The band gap of CsPbBrCl2 is 2.88 eV.

The band gap in PbI2 amounts to 2.32 eV.